BiPdSe
Band gap: 0 eV

In2Se3 (R3m)
Band gap: 1.35 eV

Nb5Se4
Band gap: 0 eV

Ag2SeO3
Band gap: 3.72 eV

Y4Ti(SeO)4
Band gap: 0.32 eV

BaSe
Band gap: 3.7 eV

Tl6SeI4
Band gap: 1.86 eV

Ge2SeS
Band gap: 1.28 eV

Cu3SbSe3
Band gap: 0.95 eV

FePSe3
Band gap: 1.3 eV